The band gap of zirconium diiodide (0.1 eV) is narrower than that of HgI2 (tetragonal) (2.13 eV).

What is the band gap of Cd2P3I? It is around 1.74 eV.

Ce3I(SiS4)2 ($E_g$ = 2.92 eV) is a semiconductor.

It takes around 2.45 eV to lift an electron across the band gap of AgBr0.75I0.25.

The band gap in Cu7GeSe5I amounts to around 1.37 eV.